KZn2BO3Cl2 is known to have a forbidden gap of 6.39 eV.

Chromium diboride has no forbidden gap: it is a metal.